| compound | value [degrees 2-theta], lab-measured |
|---|---|
| In2O3 (R-3c, nanostructure): Position of the main powder X-ray diffraction peak of rhombohedral (corundum-type) In2O3 with a nominal 10 wt% Ce addition; it lies below the 31.02 degrees of the undoped powder, and a lower angle means a larger lattice spacing (Ce expands the lattice) | 30.99 |
| CdS (P63mc, film): Position of the (002) X-ray peak (Cu Kα1) of hexagonal CdS films with 5% of Cd replaced by Fe; it moves to higher angle, meaning a shorter c axis, as Fe rises to 20% | 26.56 |
| CdS (P63mc, film): Position of the (002) X-ray peak (Cu Kα1) of hexagonal CdS films with 20% of Cd replaced by Fe, up from 26.56° at 5% Fe; a higher angle means a shorter c axis | 26.66 |
| TiO2 (I41/amd, film): Shift of the anatase (101) X-ray peak to lower 2-theta on Lu doping (25.142 deg against 25.281 deg for standard undoped anatase; positive means a lower angle, so a wider (101) spacing), for a nominal Lu content of roughly 4% of the cations, as worked out from the recipe | 0.139 |